{"formula": "EuAgSb (P63/mmc)", "source": "measured", "unit cell": "a = 4.755 Å, c = 8.283 Å, 27.03 Å³ per atom"}
{"formula": "SnS1.22Se0.78 (P-3m1, CdI2-type hexagonal)", "source": "measured", "unit cell": "a = 3.709 Å"}
{"formula": "Mn3NiN (Pm-3m)", "source": "measured", "unit cell": "a = 3.886 Å, 11.74 Å³ per atom"}
{"formula": "Tl2CrO4 (Pnma)", "source": "measured", "unit cell": "a = 7.908 Å, b = 5.913 Å, c = 10.73 Å, 17.92 Å³ per atom"}
{"formula": "NiSn2Au (P-3m1)", "source": "measured", "unit cell": "a = 4.124 Å, c = 5.292 Å"}
{"formula": "Hg2MoO4 (P21/c)", "source": "measured", "unit cell": "a = 5.113 Å, b = 9.018 Å, c = 10.86 Å"}
{"formula": "CoCrO4 (Cmcm, powder)", "source": "measured", "unit cell": "c = 6.234 Å"}
{"formula": "Ce33Fe13B18C34 (Im-3m, 150 K)", "source": "measured", "unit cell": "a = 14.246 Å, 14.75 Å³ per atom"}
{"formula": "Al2Ru (Fddd, powder)", "source": "measured", "unit cell": "a = 4.716 Å, b = 8.011 Å, c = 8.788 Å"}
{"formula": "C11H8Br2 (P21, 150 K)", "source": "measured", "unit cell": "12.37 Å³ per atom"}
{"formula": "Sc4BCl6 (Pbam)", "source": "measured", "unit cell": "a = 11.741 Å, b = 12.187 Å, c = 3.599 Å, 23.41 Å³ per atom"}
{"formula": "Ba4Si20Au3 (Pm-3n)", "source": "measured", "unit cell": "a = 10.422 Å, 20.96 Å³ per atom"}
{"formula": "Sc3RhC4 (Immm)", "source": "measured", "unit cell": "a = 3.368 Å, b = 4.476 Å, c = 12.26 Å"}
{"formula": "MnF2 (P42/mnm, tetragonal rutile type)", "source": "measured", "unit cell": "a = 4.874 Å"}
{"formula": "AlCdInO4 (R-3m)", "source": "measured", "unit cell": "a = 3.32 Å, c = 27.5 Å"}
{"formula": "Tl5Hg2I4Br5 (I4/mcm, 293 K)", "source": "measured", "unit cell": "a = 8.561 Å, c = 30.227 Å, 34.62 Å³ per atom"}
{"formula": "Na0.5Bi0.5TiO3 (Cc, powder, monoclinic perovskite, Cc setting, 300 K)", "source": "measured", "unit cell": "a = 9.525 Å, b = 5.483 Å, c = 5.508 Å"}
{"formula": "C8H20N22O6 (P-1, 173 K)", "source": "measured", "unit cell": "a = 6.492 Å, b = 7.93 Å, c = 10.153 Å"}
{"formula": "HgCN2 (P21/c)", "source": "measured", "unit cell": "b = 6.98 Å"}
{"formula": "K2Mg(CO3)2 (R-3m)", "source": "measured", "unit cell": "a = 5.154 Å, c = 17.288 Å"}
{"formula": "Ni3Sn (P63/mmc)", "source": "measured", "unit cell": "a = 5.295 Å, c = 4.247 Å, 12.89 Å³ per atom"}
{"formula": "Ti0.8Zr0.274Al0.926 (P4/mmm)", "source": "measured", "unit cell": "c = 4.115 Å"}
{"formula": "MgH8C4N2O6 (Pnna, 120 K)", "source": "measured", "unit cell": "a = 8.709 Å, b = 11.587 Å, c = 8.28 Å, 9.95 Å³ per atom"}
{"formula": "NaP2H5CO6 (P21/c, 293 K)", "source": "measured", "unit cell": "10.54 Å³ per atom"}
{"formula": "CdS (Fm-3m, powder)", "source": "measured", "unit cell": "a = 5.464 Å"}
{"formula": "LiTbP4O12 (C2/c, 293 K)", "source": "measured", "unit cell": "12.45 Å³ per atom"}
{"formula": "C9H10ClF2NPd (P-1, 110 K)", "source": "measured", "unit cell": "10.46 Å³ per atom"}
{"formula": "PtS2 (P-3m1)", "source": "measured", "unit cell": "a = 3.537 Å, c = 5.019 Å, 18.13 Å³ per atom"}
{"formula": "C12H16CoN2O8 (Imm2, 298 K)", "source": "measured", "unit cell": "a = 9.403 Å, b = 10.289 Å, c = 7.179 Å, 8.90 Å³ per atom"}
{"formula": "SnS0.83Se1.17 (P-3m1)", "source": "measured", "unit cell": "a = 3.77 Å"}
{"formula": "Ti0.925Hf0.075Ni1.09Sn (F-43m, half-Heusler cubic)", "source": "measured", "unit cell": "a = 5.954 Å"}
{"formula": "Ba3P6N8O6 (P-3, 297 K)", "source": "measured", "unit cell": "a = 7.402 Å, c = 6.314 Å, 13.03 Å³ per atom"}